The conduction band of Nb₂Sn₂O₇ lies approximately 2.3 eV above its valence band. Nb₃B₂ is metallic, so its bandgap is 0 eV. GaNb₄S₈ is a narrow-gap material with a bandgap of about 0.13 eV. NbAs has no bandgap: it is a metal. Take the bandgap of NaBr to be 7.5 eV. NaH₃(SeO₃)₂ is a wide-gap material. Its bandgap is approximately 4.95 eV.